KHgAs's forbidden gap is around 0.14 eV. Take the forbidden gap of K2TiCu2S4 to be about 2.04 eV.